The band gap in SrAl12O19 amounts to 7.6 eV.

LaTa3O9 has a 3.87 eV band gap.

Ca2CuO3 exhibits a band gap of 1.7 eV.

The band gap of Na3C3N3O3 is around 5.06 eV.

Consider Sr3Fe2Cl2O5, which has a band gap of 2.2 eV.

Consider C4H4N6O5, which has a band gap of approximately 2.45 eV.

It takes 3.85 eV to lift an electron across the band gap of BaLa4Ti4O15.

TaAgSe2O7 exhibits a band gap of 3.55 eV.

The accepted value for the band gap of UO2 is 2.1 eV.

Eg(Pr0.5Sr0.5MnO3) = 0.3 eV.